Table 2. Forbidden gap of some solids
Material	Eg (eV)
Ca3Al2Ge3O12	6.0
EuCdGeSe4	2.25
Mo5Ge3	0
Tl2Ge2S5	2.6
CeTiGe	0
AgLa3GeS7	2.5
Ge13Lu3Ru4	0
Y2PdGe3	0
SrNi2Ge2	0
Mo3Ge	0